CuAl0.75Ga0.25O2 is characterized by a band gap of 3.17 eV. CuAlBrCl₃'s band gap is 4.39 eV.